CeInPt₄
Band gap: 0 eV

In₄SnSe₄
Band gap: 1.6 eV

In₂Mo₆Te₆
Band gap: 0 eV

La₃InO
Band gap: 0 eV

In₃Ir
Band gap: 0 eV

InCuSnS₄
Band gap: 1.52 eV